Measured properties

GdH2C4O6 (P-1, 299 K) by measurement -> unit cell 11.40 Å³ per atom
Cr2Hg2H2O9 (C2/c) by measurement -> unit cell 13.02 Å³ per atom
H2C2BrN (P-1, 174 K) by measurement -> unit cell 13.69 Å³ per atom
VS2 (P-3m1) by measurement -> unit cell a = 3.22 Å
HgS (F-43m) by measurement -> unit cell a = 5.858 Å, 25.13 Å³ per atom
AgInSnPbBiTe5 (Fm-3m, NaCl-type, mixed metal site, 293 K) by measurement -> unit cell a = 6.239 Å
Nd4Os6O19 (I23) by measurement -> unit cell a = 8.957 Å, 12.39 Å³ per atom
Mn0.7Fe0.3Al2O4 (Fd-3m, 295 K) by measurement -> unit cell a = 8.205 Å
HfPtAl (P-62c, polycrystal) by measurement -> unit cell a = 7.092 Å, c = 7.115 Å
Sb4Te3 (R-3m, 293 K) by measurement -> unit cell a = 4.275 Å, c = 83.564 Å, 31.50 Å³ per atom
Ce3NiGaS7 (P63, powder) by measurement -> unit cell c = 6.03 Å
C16H16Cl4N2O6U (P-1, 298 K) by measurement -> unit cell 12.55 Å³ per atom
EuCo2P2 (I4/mmm, tetragonal ThCr2Si2-type, 300 K) by measurement -> unit cell a = 3.765 Å, c = 11.348 Å
Rb2CuCl4 (Cmce, powder, 295 K) by measurement -> unit cell c = 7.19 Å
MnSb2Pb5O11 (Cmcm) by measurement -> unit cell a = 9.063 Å, b = 11.482 Å, c = 10.94 Å, 14.98 Å³ per atom
C7H5BrN2S (P-1, 291 K) by measurement -> unit cell 13.15 Å³ per atom
Cs3Bi2Br9 (C2/c) by measurement -> unit cell a = 13.675 Å, b = 7.859 Å, c = 19.632 Å
TiNiO3 (R-3) by measurement -> unit cell a = 5.032 Å, c = 13.792 Å, 10.08 Å³ per atom
KLi3PbO4 (P-1) by measurement -> unit cell a = 6.972 Å, b = 5.925 Å, c = 5.931 Å
YB4Rh4 (P42/nmc) by measurement -> unit cell a = 5.308 Å, c = 7.403 Å, 11.59 Å³ per atom
YAlPd (P-62m, powder, 300 K) by measurement -> unit cell a = 7.22 Å, c = 3.943 Å
Ce(CuGe)2 (I4/mmm, powder) by measurement -> unit cell a = 4.17 Å, c = 10.2 Å
RbTeNO3F4 (P1) by measurement -> unit cell 16.37 Å³ per atom
LiNiFeF6 (P42/mnm) by measurement -> unit cell a = 4.644 Å, c = 9.101 Å
LiSrCoF6 (P21/c, powder) by measurement -> unit cell c = 10.213 Å
Ba(BiO3)2 (P-31m, powder) by measurement -> unit cell a = 5.575 Å, c = 5.738 Å
LaY2 (P63/mmc) by measurement -> unit cell a = 3.689 Å, c = 5.85 Å
Ba3Ta2CdO9 (P-3m1, powder) by measurement -> unit cell a = 5.88 Å, c = 7.21 Å
CaCu3Ti4O12 (Im-3, ceramic, body-centred cubic CCTO structure) by measurement -> unit cell a = 7.393 Å
V2Ga5 (P4/mbm, powder) by measurement -> unit cell a = 8.964 Å, c = 2.69 Å
W2C (P-31m, powder) by measurement -> unit cell a = 5.19 Å, c = 4.724 Å
YZrFe4 (Fd-3m) by measurement -> unit cell a = 7.2 Å